HfS0.51Se1.49
Band gap: 1.35 eV

HfS2
Band gap: 1.96 eV